Zinc aluminum sulfide has a 3.42 eV energy gap.

The energy gap of HgTlS2 (1.28 eV) is narrower than that of Na6CdS4 (2.92 eV).

K4GeP4S12's energy gap is 3.0 eV.